| Crystal | Eg (eV) |
|---|---|
| PbTa2V2O11 | 2.24 |
| TaAgSe2O7 | 3.55 |
| K3Ta2S11 | 2.21 |
| Ta4Pd3Te16 | 0 |
| Ta3Pb | 0 |
| RhTa | 0 |
| TaGeSi | 0 |
| CaTa4O11 | 4.4 |
| Ta3PbS6 | 0 |
| TaReSi | 0 |